Copper tungsten sulfide has a band gap of about 2.1 eV.

For CuLa₃GeSe₇, the band gap is around 2.0 eV.

The accepted value for the band gap of Cu₃AsS₃ is around 1.0 eV.

For Cu0.88Ga0.815Ge0.17S2, $E_g$ = 2.15 eV.

$E_g$(copper aluminium diselenide) = 2.67 eV.

It takes approximately 1.97 eV to lift an electron across the band gap of Nb0.78Ta0.22CuO3.